Measured properties

K2SiAs2 (Ibam) | measured | unit cell c = 6.34 Å
NaO3 (Imm2, powder) | measured | unit cell c = 5.77 Å
AgTe4Au (P2/c) | measured | unit cell 27.8 Å³ per atom
LiH3C3N3ClO3 (R3m, 298 K) | measured | unit cell a = 7.71 Å, c = 9.45 Å, 11.6 Å³ per atom